Hf₂Se₃S
Band gap: 1.35 eV

SbNbO₄
Band gap: 3.1 eV